Reported measurements

ZnO (Fm-3m, powder): Temperature derivative of the isothermal bulk modulus, (dB/dT)_P, of rock-salt ZnO, which equals B^2 times the pressure derivative of the volume thermal expansion coefficient; negative means that pressure lowers the expansion. Uncertainty 0.010 GPa/K. From the authors' favoured Birch-Murnaghan fit to P-V-T data at about 3-10 GPa and 300-1273 K, with the zero-pressure expansion held constant in temperature (B0 = 191 GPa, B' fixed at 3.54) | lab-measured | value -0.048 GPa/K